Laboratory data

[experimental] AgC4O3N2H7 (C2221, 296 K): unit cell = a = 7.425 Å, b = 8.019 Å, c = 21.537 Å, 9.43 Å³ per atom